Band-gap energy
- UPt4Ge12: 0 eV
- Pu3S4: 0.5 eV
- Pu2TeO2: 0.65 eV
- PuPt3: 0 eV
- PuGa3: 0 eV
- PuRh3: 0 eV
- Rb4GeP4Se12: 2.0 eV
- RbGaGeS4: 3.26 eV
- RbHfCuS3: 1.7 eV
- Rb3Cu8Se6: 0 eV